WP is a metallic conductor, and has no bandgap. The accepted value for the bandgap of AsP is 0.23 eV.